Another example is Cu0.645Ga0.615Ge0.38S2, with a band gap of around 2.28 eV.

The conduction band of Ru2Ge3 (high-temperature) lies approximately 0.34 eV above its valence band.